RbI
Band gap: 6.1 eV

Ga(IO3)3
Band gap: 3.94 eV